The energy gap is 0.54 eV for SnBi2S4, 1.53 eV for SnS0.83Se1.17, 2.22 eV for Cu6PS5Cl, 2.79 eV for K2Au4CdS4, 1.13 eV for PbSb2S4 and 2.2 eV for CuPS3.